Bandgap
- CdDy₂S₄: 2.5 eV
- Ca₂CdAs₂: 1.0 eV
- CsCdTmTe₃: 2.01 eV
- CsCdSmSe₃: 2.47 eV
- Zn0.92Cd0.08Se: 2.61 eV
- SrCdGeS₄: 2.6 eV